Measured properties

- Nb3Sn (Pm-3n, powder): Solubility limit of Sb on the Sn site of Nb3Sn at 1200 °C: the Sn-rich edge x of the miscibility gap in Nb3Sn1-xSbx, above which a second, Sb-rich A15 phase with a different lattice parameter appears: value (measured) 0.3 fraction x of Sn replaced by Sb
- Nb3Sn (Pm-3n, powder): Solubility limit of Sb on the Sn site of Nb3Sn at 1200 °C: the approximate fraction x in Nb3Sn1-xSbx above which the alloy splits into a Sn-rich and a Sb-rich A15 phase with different lattice constants (the miscibility gap runs up to x = 0.7 by the text, 0.8 by the abstract): value (measured) 0.3 fraction x of Sn replaced by Sb